Rb2ZrCl4Br2
Band gap: 3.78 eV

Cs3Bi0.96Sb1.04Br9
Band gap: 2.47 eV

lanthanum bromide (LaBr3)
Band gap: 5.3 eV

potassium tetrabromopalladate(II)
Band gap: 1.82 eV

Hg3Se2Br2
Band gap: 2.22 eV

triniobium octabromide (Nb3Br8)
Band gap: 0.37 eV